Values from experiment

Ti3Al (P63/mmc, polycrystal): Solid solubility limit of Sc in D019 Ti3Al (about 6.4 at.% Sc). Sc preferentially occupies the Ti sublattice, the structure stays hexagonal, and Sc beyond the limit forms Sc2Al at grain boundaries | measured | value 6.4 at.%
Ta2Co (I4/mcm, polycrystal, 1273 K): Approximate solid solubility limit of Zr in Ta2Co at 1273 K, as Zr's share of all atoms in the Ta2Co phase | measured | value 5.9 at.%
Ti3Al (P63/mmc, polycrystal, 1373 K): Solubility limit of W in Al-rich Ti3Al (about 38 at.% Al) at 1100 °C, in equilibrium with bcc (βTi,W) and TiAl (0.7 ± 0.1 at.% W) | measured | value 0.7 at.%
Al3V (I4/mmm, 723 K): Solid solubility of Zn in Al3V at 450 °C (Zn as a percentage of all atoms in the Al3V phase), from the measured Al-V-Zn isothermal section | measured | value 9.2 at.%
TiAl2 (I41/amd, polycrystal): Solubility of Zr in TiAl2 at 800 °C, as Zr's share of all atoms (the highest content found) | measured | value 11.2 at.%
FeCo (Pm-3m): Approximate equilibrium solubility limit of Sn in near-equiatomic bcc FeCo, in atomic per cent of all atoms (a solubility, not a solution energy; temperature and degree of B2 order not stated) | measured | value 0.5 at.%
Nb3B2 (P4/mbm): Solid solubility limit of W substituting for Nb in Nb3B2 at 1500 °C: the greatest W content of the (Nb,W)3B2 solid solution, in at.% W | measured | value 35 at.%
AlNi (Pm-3m, polycrystal, 1423 K): Solid solubility limit of Re at 1423 K in near-stoichiometric B2 NiAl (50.8 at.% Ni, 49.1 at.% Al) in equilibrium with hcp Re, in at.% of all atoms (stated error 0.2 at.%) | measured | value 0.1 at.%